Energy gap
- Ce3Sb4Au3: 0.07 eV
- CsCuCe2S6: 2.0 eV